Experimental results

Te2Mo (P63/mmc): Largest fraction x of Mo replaced by W at which bulk Mo1-xWxTe2 takes the hexagonal 2H structure after annealing at 750 C and slow cooling (+/- 0.01); crystals richer in W stay 1T' or Td by measurement -> value 0.09 W fraction x on the metal site